| Crystal | $E_g$ (eV) |
|---|---|
| PdMn | 0 |
| Cu2.05Mn0.98Sn0.99Se4 | 1.21 |